Reported measurements

## Fe (Im-3m, from magnetisation curves, on an epitaxial film)
Lab-measured results
direction of the moments: along [100]